CrCl3 is a semiconductor whose band gap is around 3.0 eV. Cr7C3 has a band gap of 0 eV. It is a metal. SrCrO4 is a semiconductor with a band gap of 2.44 eV. Cr2N is a metallic conductor, and has no band gap. For Cr, the band gap is zero. For CuCr2Se4, the band gap is zero. FeCr2O4 possesses a band gap of 2.5 eV. For LaCrO3, the band gap is 3.21 eV. Co2CrAl is a metallic conductor, and has no band gap. How wide is the band gap in BaCrO4? It's 2.63 eV.